Values from experiment

- TeAsF5 (C2/c): unit cell (lab-measured) 16.4 Å³ per atom